Laboratory data

| formula | value [1e-2/GPa], measured |
|---|---|
| GaSe (P-6m2, epsilon (2H) layered polytype, 294 K): A1' 307 cm-1 mode, dlnv/dP | 1.3 |